CuBi(WO₄)₂ is known to have a bandgap of about 1.8 eV.

Cs₃Bi's bandgap is about 0.5 eV.